MoH2Te2O8 is a wide-gap material whose bandgap is 3.39 eV.

For Te2Br, $E_g$ = 0.6 eV.

The accepted value for the bandgap of AuIn5Te8 is approximately 0.77 eV.

Cd0.9432Zn0.0568Te's bandgap is 1.55 eV.

For Ba2YGaTe5, $E_g$ = 1.08 eV.

The conduction band of CdSe0.4Te0.6 lies 1.4 eV above its valence band.

Cd0.95Be0.05Te exhibits a bandgap of around 1.64 eV.

Another example is Se0.5Te0.5, with a bandgap of about 0.75 eV.

What is the bandgap of ZrTe3? It has none, as it is a metal.

MnCdTe2 is a semiconductor with a bandgap of approximately 2.1 eV.